Laboratory data

CdSiP2 (I-42d) was studied experimentally, and its melting point equals 1406 K. As measured, In2S3 (P-3m1) is found to have a melting point of 1363 K. C15H32 (Fmmm) was studied experimentally, and its melting point equals 283.1 K. Ca2Nb2O7 (P21) was studied experimentally, and its melting point equals 1848 K. As measured, C6H3Cl2NO2 (P21/m) is found to have a melting point of 338 K. As measured, Cd0.77Sr0.23F2 (Fm-3m) is found to have a melting point of 1298 K. As measured, YBi (Fm-3m) is found to have a melting point of 2293 K. As measured, YSe (Fm-3m, polycrystal) is found to have a melting point of 2380 K. As measured, KHg2 (Imma) is found to have a melting point of 543 K. As measured, C8H6O4 (P-1) is found to have a melting point of 501.6 K. SiI4 (Pa-3) was studied experimentally, and its melting point equals 394 K. LaI3 (Cmcm) was studied experimentally, and its melting point equals 1047 K. As measured, BeF2 (P6222) is found to have a melting point of 825.1 K. SrAl2(SiO4)2 (C2/c) was studied experimentally, and its melting point equals 1923 K. C4H8N2O2S (P-1) was studied experimentally, and its melting point equals 384 K. Mg2Pb (Fm-3m) was studied experimentally, and its melting point equals 823.1 K. As measured, CdGa2Se4 (F-43m) is found to have a melting point of 1253 K. As measured, NbC (Fm-3m) is found to have a melting point of 3773 K. NdSb (Fm-3m) was studied experimentally, and its melting point equals 2323 K. As measured, Cu (Fm-3m) is found to have a melting point of 1356 K. La4Bi3 (I-43d) was studied experimentally, and its melting point equals 1943 K. Cu2Gd (Imma) was studied experimentally, and its melting point equals 1133 K. ScRu (Pm-3m) was studied experimentally, and its melting point equals 2033 K. CdSe (P63mc) was studied experimentally, and its melting point equals 1536 K.